NaInS0.5Se1.5
Band gap: 2.48 eV

Na3InP2
Band gap: 1.37 eV

Cs2NaScI6
Band gap: 3.1 eV

NaHfCuS3
Band gap: 1.5 eV